| Compound | Band gap (eV) |
|---|---|
| OsP2 | 1.2 |
| K2Ce(PO4)2 | 2.46 |
| GeP | 0.9 |
| W3P | 0 |
| In3As2P | 0.7 |
| ZnP2 (P41212) | 2.21 |